Table 7. Band gap of some solids
Material	Eg (eV)
Cu3HoS3	1.65
CuV2S4	0
Cu2ZnGeS4 (orthorhombic)	2.1
KCuCe2S6	1.8
dicalcium cuprate (Ca2CuO3)	1.7
Na3Cu4S4	0
Cu0.675Ga0.62Ge0.365S2	2.24
EuScCuS3	1.63
Cu2PbO2	1.7
CuY	0